| Compound | E_g (eV) |
|---|---|
| Cu3Sn | 0 |
| Pb0.8Sn0.2Te | 0.2 |
| Cs2SnCl5.6Br0.4 | 3.87 |
| Ge0.914Sn0.086 | 0.59 |